With an energy gap of approximately 3.65 eV, Lu0.5Nd0.5VO4 is a wide-gap material.

LuCoC2 is a metal ($E_g$ = 0 eV).

Lu0.5Ho0.5VO4 possesses an energy gap of 3.68 eV.

Lutetium bismuthide is a metallic conductor, and has no energy gap.

Lanthanum lutetium oxide possesses an energy gap of around 5.6 eV.

LuPd3 is metallic, so its energy gap is 0 eV.